Bandgap
- Cs2SnI3.18Br2.82: 1.52 eV
- Cs2NaInCl6: 4.9 eV
- Cs3Bi0.8Sb1.2Br9: 2.45 eV
- Cs3Sb: 1.6 eV
- Cs2Ag2SnS4: 2.72 eV
- CsSnBr2.01Cl0.99: 2.1 eV
- Cs2Sn2S6: 2.44 eV
- Cs2Sn0.25Ti0.75Br6: 1.81 eV
- Cs2KBiCl6: 3.35 eV
- Cs2HgSn3S8: 2.72 eV